Ba₂GaSe₄ is a semiconductor with a bandgap of approximately 1.63 eV. How wide is the bandgap in BaCdGeSe₄? It's 1.77 eV. For CsBa₂Nb₃O₁₀, the bandgap is 3.25 eV. BaFe₂S₃ and Ba0.5Sr0.5Nb2O6 have bandgaps of 0.16 and 3.4 eV, respectively. The bandgap of Ba is 0 eV, as it is metallic. BaSn₃ has no bandgap: it is a metal. For Ba₃SnSb₂Se₈, $E_g$ = 0.97 eV. BaV₂SeO₈ ($E_g$ = 2.13 eV) is a semiconductor. Consider Na₂BaSnS₄, which has a bandgap of 3.27 eV.